Another example is TlInGe₂Se₆, with a bandgap of 2.38 eV. CuInSe₂ is known to have a bandgap of 1.02 eV. The valence and conduction bands of Cs4HgSe4HO0.5 are separated by 1.7 eV. Li₂HgSnSe₄ is known to have a bandgap of about 1.93 eV. CuGa₃Se₅'s bandgap is 1.82 eV. KAg₃Se₂ is known to have a bandgap of 1.0 eV. AgInSnSe₄ is a semiconductor with a bandgap of about 0.94 eV. InCuSeS exhibits a bandgap of about 1.2 eV. Nb₃Se₁₂I is a narrow-gap material with a bandgap of about 0.2 eV. What is the bandgap of Ni₃Se₄? It has none, as it is a metal.